CdCl2
Band gap: 6.4 eV

Bi2ClIO2
Band gap: 1.86 eV